Table 5. Bandgap of some solids
Material	E_g (eV)
CsZr0.5W1.5O6	3.5
Cu₂WO₄	1.97
GaFeO₃	2.7
BaSrInO₃F	4.08
BiOIO₃	3.2
distrontium stannate	4.6
lutetium orthosilicate (Lu₂SiO₅)	6.6
Bi₂InNbO₇	2.7
terbium dioxide (TbO₂)	2.0
BaTeH₂(OF₂)₂	5.9